PdS
Band gap: 1.6 eV

La7Pd3
Band gap: 0 eV

PdSn2
Band gap: 0 eV

PdSe
Band gap: 0.2 eV

YPdBi
Band gap: 0.1 eV

BiPd
Band gap: 0 eV